Reported measurements

TiAs (P63/mmc, powder, hexagonal TiP-type, 300 K) by measurement -> unit cell a = 3.643 Å, c = 12.056 Å
NbAs2 (C2/m) by measurement -> unit cell a = 9.354 Å, b = 3.381 Å, c = 7.799 Å
Sm25Ni49P33 (P-6m2) by measurement -> unit cell a = 22.096 Å, c = 3.873 Å, 15.31 Å³ per atom
Sr1.5La0.5CrWO6 (Fm-3m) by measurement -> unit cell a = 7.804 Å
C8H12N2O4 (P-1, 180 K) by measurement -> unit cell a = 5.487 Å, b = 8.188 Å, c = 11.996 Å
C7H6N4O4 (P-1, 100 K) by measurement -> unit cell 10.07 Å³ per atom
CePdIn (P-62m) by measurement -> unit cell a = 7.7 Å, c = 4.074 Å
CePd5Al2 (I4/mmm, powder, tetragonal ZrNi2Al5-type) by measurement -> unit cell a = 4.156 Å, c = 14.883 Å
CuSn(OH)6 (Pnnn, powder, orthorhombic double hydroxide perovskite, 6 K) by measurement -> unit cell a = 7.576 Å, b = 7.574 Å, c = 8.069 Å
Ho2S3 (P21/m, powder, 293 K) by measurement -> unit cell a = 17.462 Å, b = 4.002 Å, c = 10.124 Å
CsTe (Pbam, powder) by measurement -> unit cell a = 6.128 Å
NaPO3 (P21/c) by measurement -> unit cell 13.12 Å³ per atom
CdF2 (Fm-3m) by measurement -> unit cell a = 5.388 Å, 13.03 Å³ per atom
C10H9N3OS (P-1, 293 K) by measurement -> unit cell 10.74 Å³ per atom
SnP2H16C6Cl2 (P-1, 100 K) by measurement -> unit cell 11.05 Å³ per atom
In2NiMnO6 (P21/c, powder) by measurement -> unit cell a = 5.135 Å
Na2PS3 (C2/m, powder, 293 K) by measurement -> unit cell a = 6.736 Å, b = 11.2 Å, c = 7.531 Å
GdAl2Pd5 (I4/mmm) by measurement -> unit cell a = 4.125 Å
KH11C5O8S (P21, 140 K) by measurement -> unit cell 8.87 Å³ per atom
Rb2SnCl6 (Fm-3m, powder) by measurement -> unit cell a = 10.14 Å
Cs3Mn4P12O36 (C2/m) by measurement -> unit cell 14.48 Å³ per atom
Fe3P2H6O11 (Pbcn) by measurement -> unit cell a = 8.67 Å, b = 9.46 Å, c = 10.024 Å, 9.34 Å³ per atom
C52H32N6 (P-1, 295 K) by measurement -> unit cell a = 8.654 Å, b = 8.868 Å, c = 14.316 Å
HC5S3BrO (P212121, 293 K) by measurement -> unit cell a = 3.95 Å, b = 10.568 Å, c = 18.064 Å, 17.14 Å³ per atom